The accepted value for the band gap of PdSe is 0.2 eV. What is the band gap of Li₂MnSnSe₄? It is 2.03 eV. How wide is the band gap in CuInS1.2Se0.8? It's about 1.16 eV. For RbPAuSe₃, $E_g$ = 1.95 eV. The conduction band of SrZnSnSe₄ lies 2.14 eV above its valence band. What is the band gap of FeNi₂Se₄? It has none, as it is a metal.